- Ba3MgSb2O9 (P63/mmc): unit cell (experimental) a = 5.844 Å, c = 14.409 Å, 14.21 Å³ per atom
- Ti1.062Al1.899Ni0.039 (I41/amd): unit cell (experimental) a = 3.965 Å, c = 24.295 Å
- Ca2CrOsO6 (P21/c, powder, 10 K): unit cell (experimental) a = 5.351 Å, b = 5.456 Å
- NaSi2N3 (Cmc21, powder, 293 K): unit cell (experimental) a = 9.468 Å, b = 5.502 Å, c = 4.878 Å
- LiTaGeO5 (C2/c): unit cell (experimental) a = 7.589 Å, b = 8.13 Å, c = 7.509 Å
- La0.91Y0.09TaO4 (P21/c): unit cell (experimental) a = 7.633 Å, b = 5.556 Å, c = 7.795 Å
- Mn0.9Fe0.1NiGe (P63/mmc, 300 K): unit cell (experimental) a = 4.078 Å, c = 5.362 Å
- GeSe (Pnma, orthorhombic black-phosphorus-like, Pnma setting): unit cell (experimental) a = 10.82 Å, c = 4.403 Å
- TiN4O12 (P21/c): unit cell (experimental) 13.18 Å³ per atom
- Ce3Al (P63/mmc): unit cell (experimental) a = 7.043 Å, c = 5.451 Å, 29.27 Å³ per atom
- TbCuAs2 (P4/nmm, powder): unit cell (experimental) a = 3.901 Å
- Fe4Bi2O9 (Pbam): unit cell (experimental) a = 7.94 Å, b = 8.44 Å, c = 6.01 Å, 13.43 Å³ per atom
- PH8N4Cl (Pbcn): unit cell (experimental) a = 4.708 Å, b = 16.223 Å, c = 7.563 Å, 10.32 Å³ per atom
- LaCd2Ni (Cmcm): unit cell (experimental) a = 4.272 Å, b = 9.948 Å, c = 8.165 Å
- Ag0.836Sb0.836Cd0.328S2 (C2/c, 295 K): unit cell (experimental) b = 4.401 Å
- RbLaS2 (R-3m): unit cell (experimental) a = 4.296 Å